Boron trisulfide has a 3.7 eV band gap. Cs2HgGe3S8 is a wide-gap material. Its band gap is around 3.27 eV. What is the band gap of Ca2SnS4? It is 2.32 eV. Ruthenia (RuO2) is a metal, with no band gap. Ru7B3 is metallic, so its band gap is 0 eV. RuS1.95 is a semiconductor. Its band gap is around 1.36 eV.